Laboratory data

## WS2 (P63/mmc, film, 1 layer): Spin-orbit splitting between the two empty in-gap levels of a single S vacancy in monolayer WS2 (upper level minus lower level)
Measured results
value: 0.26 eV

## Li (Im-3m): Formation energy of one Li vacancy in bcc lithium (positive = energy cost); experimental value derived from self-diffusion data, as compiled in Landolt-Börnstein (Ehrhart et al. 1991)
Measured results
value: 0.48 eV

## GaN (P63mc, film, 15 K): Height of the acceptor level of dilute Zn on the Ga site above the valence-band maximum of wurtzite GaN (positive = into the gap), from the zero-phonon line of the blue luminescence band at 15 K
Measured results
value: 0.4 eV

## CdTe (F-43m): Valence-band shear deformation potential b for tetragonal strain along [001], from uniaxial stress data: the light- and heavy-hole gaps split by 2|b(e_zz - e_xx)|, tensile strain positive; negative b means compression along [001] makes the light-hole gap the lower one; Thomas's data as rescaled with a later pressure coefficient; uncertainty 0.4 eV
Measured results
value: -1.4 eV